UGa5Ni is a metal ($E_g$ = 0 eV). Ga0.51In0.49P's band gap is about 1.9 eV. Al0.4Ga0.6Sb has a band gap of 1.16 eV. NdGa2 is a metallic conductor, and has no band gap.